Reported measurements

By experiment, one obtains for Mg0.5Fe2.5O4 (Fd-3m, inverse spinel, 300 K) a bulk modulus of 188 GPa.

By experiment, one obtains for NiH2SO5 (C2/c) a bulk modulus of 63 GPa.

Measurements on Cs3Sb2Br9 (P-3m1, powder, trigonal layered halide perovskite) yield a bulk modulus of 13 GPa.

By experiment, one obtains for TaB (Cmcm) a bulk modulus of 302 GPa.